Table 7. Bandgap of some solids
Material	Eg (eV)
Ru2Y	0
RuS1.90	1.25
RuAsS	1.2
LaRuSn3	0
Ru2Zr	0
Al2Ru	0.3